Sr2InO3CuSe has a forbidden gap of 1.88 eV. Take the forbidden gap of Cu2GeS1.8Se1.2 to be about 1.43 eV. The forbidden gap of BaIn2Se4 is approximately 2.62 eV. The accepted value for the forbidden gap of Ba(CuSe)2 is 1.63 eV. How wide is the forbidden gap in BaHgSe2? It's about 1.56 eV. CuSeTe has a forbidden gap of 0 eV. It is a metal.